zinc tantalate
Band gap: 4.36 eV

indium(III) borate
Band gap: 5.3 eV

Sr3Ge2O4Se3
Band gap: 2.96 eV

cysteine
Band gap: 4.68 eV